Ba2PbO4
Forbidden gap: 1.7 eV

BaBi4Ti4O15
Forbidden gap: 3.3 eV

SiO2
Forbidden gap: 9.0 eV

Cd2Os2O7
Forbidden gap: 0.08 eV

InSbMoO6
Forbidden gap: 2.9 eV

K2Cd(SeO3)2
Forbidden gap: 4.77 eV